Table 8. Band gap of some solids
Material	$E_g$ (eV)
AgInTe₂	0.96
CuGa0.25In0.75Se2	1.13
LiInS₂	3.57
ZnIn₂S₄ (hexagonal)	2.29
Ga0.6In1.4Se3	2.09
NaInO₂	3.9
In(OH)₃	5.15
In0.82Ga0.18As	0.54
Hg₇InS₆Cl₅	2.54
UIn₃	0